Table 5. Band gap of some solids
Material	E_g (eV)
Cu2GeS3	1.59
K4GeP4S12	3.0